UGe2
Band gap: 0 eV

U3Ni3Sn4
Band gap: 0 eV

UCoGa5
Band gap: 0 eV

UIr
Band gap: 0 eV